Table 2. Bandgap of some solids
Material	E_g (eV)
Bi4O5I2	2.18
BiGdO3	2.25